Values from experiment

| composition | Young's modulus [GPa], experimental |
|---|---|
| BP (F-43m, polycrystal) | 362 |
| Er2Si2O7 (P21/c, polycrystal) | 144 |
| Hf (P63/mmc) | 142.9 |
| Y2O3 (Ia-3, polycrystal, 99.99% dense) | 176.2 |